The conduction band of LuPO4 lies 8.27 eV above its valence band. SrPd2P2 is metallic, so its gap is 0 eV. Pd3P has no gap: it is a metal. It takes about 2.2 eV to lift an electron across the gap of Cu6PS5Br.